Eg(Cu2ZnSn0.5Si0.5S4) = 1.7 eV. For Cs2Sn2S6, the band gap is approximately 2.44 eV. The band gap of Cu2ZnGeS4 (orthorhombic) is 2.1 eV. NiTa3S6 is metallic, so its band gap is 0 eV.